| Crystal | E_g (eV) |
|---|---|
| SrLa4Ti4O15 | 3.82 |
| Sr0.95Ti0.95Cu0.05O3 | 3.27 |
| Sr(ZnSb)2 | 0.27 |
| BaSrTa2(NO2)2 | 1.95 |